Table 5. Band gap of some solids
Material	E_g (eV)
SiSe₂	2.4
Ba₂Si₅N₈	4.43
Sr₂SiS₄	4.35
CrSiTe₃	0.4
FeSi₄P₄	1.18
CeCu₂Si₂	0